Values from experiment

[experimental] ZrO2 (P21/c, powder): Binding energy of an electron hole to a dilute substitutional Cd2+ acceptor on the Zr site of monoclinic ZrO2 (positive = bound; energy to release the trapped hole, uncertainty 0.15 eV; trace Cd, 1e-8 to 1e-6 of the cations): value = 1.15 eV
[experimental] GaN (P63mc, film, 300 K): Room-temperature band gap of zinc-blende (cubic) GaN, against 3.42 eV for wurtzite GaN in the same study: going from wurtzite to zinc blende lowers the gap by 0.20 eV (each value ±0.02 eV): value = 3.22 eV
[experimental] CaO (Fm-3m): Photon energy of the lower of the two emission bands from the triplet excited state of Bi3+ dopant ions in CaO to their ground state: value = 3.1 eV
[experimental] InCuS2 (I-42d): Threshold of the sub-gap absorption band caused by Fe substituting for In in CuInS2, assigned to photoionisation from the valence band to the empty Fe deep level (energy above the valence-band top): value = 0.8 eV
[experimental] GaSb (F-43m, (110) face): Surface-state gap on the clean cleaved (110) face of a bulk GaSb crystal, at the centre (Gamma) of the surface Brillouin zone: empty Ga dangling-bond state minus filled Sb dangling-bond state, +/-0.15 eV. It is not the fundamental gap (0.72 eV in the bulk) and not a thin-film value: value = 1.9 eV
[experimental] Lu2Si2O7 (C2/m): Thermal depth (energy to release the trapped charge, from thermoluminescence) of the deeper of two traps in Lu2Si2O7 co-doped with 0.1% Ca and 0.5% Ce; the shallower trap, at 1.20 eV, is assigned to Ce doping rather than to Ca: value = 1.47 eV
[experimental] PbSe (Fm-3m, film, 4 K): Dilatation deformation potential Dd of the L-point band gap (conduction minus valence band) under biaxial (111) strain, per unit strain. The gap of the [111] valley shifts by Dd*(2*e_inplane + e_normal) + Du*e_normal, tensile strain positive; positive Dd means the gap widens as the volume grows: value = 5.3 eV
[experimental] ScPO4 (I41/amd, powder, 300 K): Fall in the energy of the O 2p to Eu3+ charge-transfer band (0.5 mol% Eu probe) when 80% of the Sc is replaced by Y, read as a rise of the valence-band top; positive means the band moves to lower energy: value = 0.38 eV
[experimental] CdS (P63mc, film): Type II conduction band offset (±0.10 eV) in strained wurtzite (0001) CdS/CdSe superlattices, inferred from the photoluminescence energies of a series of layer thicknesses with piezoelectric fields allowed for; positive means the CdS conduction band edge lies below that of CdSe (electron wells in CdS): value = 0.23 eV
[experimental] In3S4 (Fd-3m, film, 60 nm): Onset photon energy of the sub-gap absorption due to V levels in spinel In2S3 (In-deficient In3S4; host gap about 2.1 eV) with 3.0 at.% V of all atoms, from the absolute difference against a Nb-doped reference film; which band edge takes part is not established: value = 1.54 eV
[experimental] TiO2 (P42/mnm): Deformation potential b of rutile's direct (dipole-forbidden) gap: gap change per unit strain along [001] with the in-plane lattice held fixed, tensile strain positive, so stretching c narrows the gap. It is not the whole slope under a [001] stress, where the sideways contraction adds a*(exx+eyy) with a = -2.13 eV: value = -3.74 eV
[experimental] CaF2 (Fm-3m, 10 K): Photon energy of the second Cd2+ absorption band in CaF2 with dilute Cd on Ca sites (about 0.1-0.3 mol%), at 10 K, seen as a dip in the luminescence excitation spectrum. Assigned to transitions from fluorine states to Cd p levels; it lies above the first Cd band at 9.25 eV: value = 10.58 eV
[experimental] SnO2 (P42/mnm): Activation energy, in the dilute limit, of the donor that appears in SnO2 under reducing conditions and is usually assigned to the oxygen vacancy: 0.15 eV (positive means below the conduction band minimum). The assignment to bulk vacancies is disputed: value = 0.15 eV
[experimental] Sb2Se3 (Pnma, film): Depth below the conduction band minimum of electron trap E2 in Sb2Se3, assigned to the Se vacancy on the site the authors call Se3 (assignment by comparison with earlier DFT; site coordination not stated): value = 0.63 eV
[experimental] Zr2Fe (I4/mcm, polycrystal): Threshold displacement energy of an Fe atom in tetragonal Zr2Fe at 23-30 K: the least recoil energy that knocks Fe off its site to leave an Fe vacancy and an Fe interstitial (a Frenkel pair). It is a kinetic threshold, much larger than the pair's formation energy: value = 27 eV
[experimental] CdTe (F-43m, film, 5 K): Band gap at 5 K (high-energy edge of the photoluminescence) of a (001) CdTe/ZnTe superlattice with 27 Å CdTe and 30 Å ZnTe layers, about 8 Cd planes and 10 Zn planes per period, grown on a ZnTe buffer: value = 1.81 eV